The bandgap in Li₃Ge₃Se₆ amounts to 2.08 eV.

How wide is the bandgap in CuGaSe0.75Te1.25? It's around 1.44 eV.

Cu2.10Zn1.02Ge0.77Si0.20Se4 possesses a bandgap of about 1.41 eV.

CsCdCeSe₃ is a semiconductor whose bandgap is 2.4 eV.